The accepted value for the band gap of Lu0.5Tm0.5VO4 is 3.66 eV. Praseodymium scandate is known to have a band gap of 4.74 eV. Take the band gap of water to be 7.4 eV. Y2Mo4O15 has a 3.5 eV band gap.